Cerium orthovanadate (CeVO4) is a semiconductor whose band gap is about 1.8 eV.

Vanadium dodecaberyllide (VBe12) has no band gap: it is a metal.

For ytterbium orthovanadate (YbVO4), the band gap is about 3.79 eV.

Bi0.6Dy0.4VO4 is characterized by a band gap of about 2.62 eV.